Band gap
- Pb5Sb4S11: 1.32 eV
- V3Sb2: 0 eV
- GaAs0.5Sb0.5: 0.81 eV
- IrSb2: 0.98 eV